Nb3Cl8 is a semiconductor. Its bandgap is 1.12 eV. What is the bandgap of GeNb2? It has none, as it is a metal.